What is the band gap of RbAu(IO₃)₄? It is 2.5 eV. How wide is the band gap in GaAs0.4P0.6? It's approximately 2.1 eV. RbSnAsS₅ is a semiconductor with a band gap of 2.07 eV. The band gap of TiAs is 0 eV, as it is metallic. GeAs is a semiconductor whose band gap is approximately 0.8 eV. NaSn₂As₂ has a band gap of 0 eV. It is a metal. The valence and conduction bands of K₇NbAs₄ are separated by 1.8 eV. For ZnGeAs₂, the band gap is around 1.15 eV. GaAs is known to have a band gap of 1.42 eV. CeRh₂As₂ is a metal, with no band gap.